The band gap is 0.71 eV for CuInSnSe4 and 3.76 eV for Sn0.97Ni0.03O2.